Measured properties

| composition | unit cell, measured |
|---|---|
| LaPt2 (Fd-3m) | a = 7.75 Å, 19.4 Å³ per atom |